Table 6. Energy gap of some solids
Material	E_g (eV)
TlDyP₂Se₆	2.03
Cu₃DyS₃	1.6
Dy₄Ti(SeO)₄	0.31
dysprosium oxychloride (DyOCl)	5.72